Band gap
- HfSiS: 0 eV
- YSO (Y2SiO5): 6.69 eV